| Material | Band-gap energy (eV) |
|---|---|
| Cu2.10Zn1.02Ge0.77Si0.20Se4 | 1.41 |
| Sr18Ge9O5S31 | 3.61 |
| Cu0.59Ga0.575Ge0.42S2 | 2.41 |
| CuInGeSe4 | 1.26 |